CsCu5Se3
Forbidden gap: 1.4 eV

Tb4Ti(SeO)4
Forbidden gap: 0.33 eV

K2Ag2SnSe4
Forbidden gap: 1.8 eV

Cu2CdGeS2.4Se1.6
Forbidden gap: 1.75 eV

TmMo6Se8
Forbidden gap: 0 eV

In2Se3 (R3m)
Forbidden gap: 1.35 eV

Ga2GeSnSe6
Forbidden gap: 1.98 eV

Ag8SnSe6
Forbidden gap: 0.82 eV

CuSe2Cl
Forbidden gap: 1.45 eV

Ba3SiSe5
Forbidden gap: 2.58 eV